The band gap is 0.25 eV for Bi2TeSe2, 1.15 eV for Ga2Se0.3Te2.7, 3.4 eV for K2ZnSe2, 0.81 eV for Ag2SnSe3, 0 eV for LiMo6Se8 and 0.84 eV for mercury chromium selenide (HgCr2Se4).